Bandgap
- cesium germanium triiodide (CsGeI3): 1.6 eV
- C5H6IN3O2: 2.53 eV
- Ge38Sb8I8: 1.16 eV
- gallium iodate (Ga(IO3)3): 3.94 eV
- Cs2PbI2Cl2: 3.04 eV
- bismuth monoiodide (BiI): 0.14 eV
- Cs2TeBr4I2: 1.73 eV
- lanthanum oxide iodide (LaOI): 4.82 eV
- rubidium molybdenyl iodate: 3.1 eV
- Tm(IO3)3: 4.1 eV